| Crystal | Band gap (eV) |
|---|---|
| Te2I | 0.69 |
| IrI3 | 1.49 |
| PbSbO2I | 2.48 |
| PbI2 | 2.32 |
| ZnI2 | 4.75 |
| CsIO2F2 | 4.5 |
| CuTeI | 1.4 |
| KIO3 | 4.02 |
| CsIO3 | 4.2 |
| Tl2TeI6 | 1.47 |